Table 2. Band gap of some solids
Material	E_g (eV)
PbMo6Se8	0
NaAl(MoO4)2	4.5
TbMo6Se8	0
NiMoO4 (C2/m)	2.2
Na2Te3Mo3O16	2.95
molybdenum	0